Some typical values of the energy gap are 0.17 eV for Bi(SbTe2)3, 0 eV for USb, 2.36 eV for Cs3Sb2Br9, 2.3 eV for SbI3, 2.07 eV for La4InSbS9 and 0 eV for CrSb.